Mg(ScSe2)2
Band gap: 2.3 eV

ScP
Band gap: 1.1 eV